Laboratory data

Experiments find that CsSnI3 (Pnma, film, black orthorhombic perovskite (B-CsSnI3)) has an ionisation energy of 4.9 eV. Experiments find that Sn3N4 (Fd-3m, film) has an ionisation energy of 5.9 eV. Experiment gives Si (Fd-3m, surface, (001) face, diamond) an ionisation energy of 5.27 eV. Experiment gives ZnTe (F-43m, (110) face) an ionisation energy of 5.75 eV.